Bandgap
- V3Re: 0 eV
- ReSi1.75: 0.15 eV
- Mo2Re: 0 eV
- ReSeS: 1.39 eV